CaV2O4 has a gap of 0.07 eV. Another example is lutetium disilicate (Lu2Si2O7), with a gap of around 7.15 eV. Lanthanum monoxide has no gap: it is a metal. The accepted value for the gap of YIG (Y3Fe5O12) is 2.8 eV.